Experimental results

## CuGaTe2 (I-42d, at about 300 K)
Experimental results
band gap: 1.24 eV